Table 2. Forbidden gap of some solids
Material	Eg (eV)
HfRh	0
BaHf0.176Zr0.824S3	1.88
K₄Hf₃Se₁₄	2.02
BaHfN₂	2.17
Pd₂HfAl	0
HfRuP	0